LaY is a metallic conductor, and has no band gap.

Cu3YSe3 is characterized by a band gap of 0.88 eV.

The accepted value for the band gap of BaYSi4N7 is 4.9 eV.

YZnAsO has a band gap of 1.9 eV.

The band gap is 3.15 eV in KYGeS4, against 3.1 eV in SrY2S4.